The valence and conduction bands of Cu0.75Ag0.2InTe2 are separated by around 0.93 eV. LaAg is a metal, with no forbidden gap. Another example is silver orthothioantimonite (Ag3SbS3), with a forbidden gap of around 1.8 eV. The forbidden gap of Ag2GeS3 is 1.98 eV. Silver oxide (Ag2O) is a semiconductor with a forbidden gap of 1.2 eV. Another example is silver indium ditelluride (AgInTe2), with a forbidden gap of 0.96 eV. For AgTlTe2, the forbidden gap is around 0.6 eV. For silver gallium telluride, the forbidden gap is 1.32 eV. The forbidden gap of silver aluminum telluride (AgAlTe2) (2.27 eV) is narrower than that of silver(I) chloride (AgCl) (3.2 eV).